Laboratory data

composition & method & value [cm K/W] \\
\hline
GaP (F-43m, 295 K): Bowing parameter C of the room-temperature thermal resistivity W = 1/kappa of GaP1-xAsx, in W = (1-x)W(GaP) + xW(GaAs) + x(x-1)C, with kappa(GaP) = 0.77 and kappa(GaAs) = 0.44 W/(cm K). In this convention negative C means that mixing As and P raises the resistivity above the linear mean, and so lowers the conductivity. Derived from measured conductivities & experiment & -21.6 \\